Ruthenium dioxide (RuO₂) is metallic, so its band gap is 0 eV.

It takes about 3.68 eV to lift an electron across the band gap of Lu0.5Er0.5VO4.

The band gap in yttrium iridate (Y₂Ir₂O₇) amounts to around 0.4 eV.

Zn₃Pb₃TeV₂O₁₄ (Eg = 3.68 eV) is a wide-gap material.